ThC2 is a metal ($E_g$ = 0 eV). ThNi2Al3 has a band gap of 0 eV. It is a metal. ThPd2B2C is metallic, so its band gap is 0 eV. The band gap of ThBe13 is 0 eV, as it is metallic. Sn3Th is a metal, with no band gap. B4Rh4Th is a metallic conductor, and has no band gap. The band gap in Th3N4 amounts to around 1.7 eV. ThSi2 is a metal ($E_g$ = 0 eV). K3Cu3Th2S7's band gap is around 2.49 eV. For ThPS, the band gap is zero.